BaFe₂(PO₄)₂ is a semiconductor whose gap is 1.5 eV.

How wide is the gap in Sn₂P₂Se₆? It's approximately 1.73 eV.

OsP₂ is a semiconductor whose gap is 1.2 eV.

How wide is the gap in RbPbPSe₄? It's 2.07 eV.